Measured properties

formula, source, smallest direct gap [eV]
"AlSb (F-43m, extrapolated to 0 K)", measured, 2.39
"CdO (Fm-3m, film, room-temperature transmission)", measured, 2.34
"Ge0.937Sn0.063 (Fd-3m, diamond-type random alloy, biaxially strained, photoluminescence)", measured, 0.66
CdF2 (Fm-3m), measured, 8.4
"Cd0.96Cu0.04O (Fm-3m, film, optical absorption)", measured, 1.9
"CuSbS2 (Pnma, film, orthorhombic chalcostibite, UV-vis transmittance and reflectance)", measured, 1.57
"LuN (Fm-3m, optical interband edge)", measured, 1.6
"Ga2O3 (R-3c, film, corundum (alpha), UV-visible transmission)", measured, 5.3
"Ag2Mo2O7 (P-1, diffuse reflectance)", measured, 2.71
"YN (Fm-3m, film, optical absorption)", measured, 1.5
"AlAs (F-43m, at room temperature)", measured, 3.02
"SnS (Pnma, nanostructure, diffuse reflectance)", measured, 1.25
"Cd0.98Cu0.02O (Fm-3m, film, optical absorption)", measured, 2.0
"IrSi3P3 (Cm, powder, diffuse reflectance)", measured, 1.8
"Be2Zn3Te5 (F-43m, optical absorption edge, 295 K)", measured, 2.97
"Al0.52In0.48P (F-43m, disordered alloy, photocurrent spectroscopy, 300 K)", measured, 2.6
"Ga2O3 (C2/m, beta (monoclinic), generalized spectroscopic ellipsometry)", measured, 5.04
"CuSbS2 (Pnma, film, chalcostibite, UV-vis absorption)", measured, 1.58
"Si0.096Ge0.882Sn0.022 (Fd-3m, diamond-type random alloy, photoreflectance, 300 K)", measured, 1.01
"Ag2GeS3 (Cmc21, powder, UV-vis diffuse reflectance)", measured, 2.13
"KTaO3 (Pm-3m, spectroscopic ellipsometry, 295 K)", measured, 4.15
"Ga2O3 (R-3c, film, alpha (corundum, rhombohedral), spectroscopic ellipsometry, along c)", measured, 5.58
"ZnCu2SiS4 (Pmn21, piezoreflectance and surface photovoltage, along c)", measured, 3.41
"Sn0.97Ag0.03O (P4/nmm, film, UV-Vis transmission)", measured, 2.63
"InS (Pnnm, optical measurements, 300 K)", measured, 2.44
"SnSe2 (P-3m1, optical measurement)", measured, 1.62
ZrSe2 (P-3m1), measured, 1.61
"TbMnO3 (Pnma, ellipsometry, 295 K)", measured, 1.7
"Ge0.15Sn0.85S (Pnma, nanostructure, diffuse reflectance)", measured, 1.27
"Sb2Se3 (Pnma, film, orthorhombic, UV/Vis/NIR reflection spectroscopy)", measured, 1.15
"GaP (F-43m, film, zinc blende, spectroscopic ellipsometry, 300 K)", measured, 2.76
"Cs2AgBiBr5.31I0.69 (Fm-3m, optical absorption)", measured, 2.51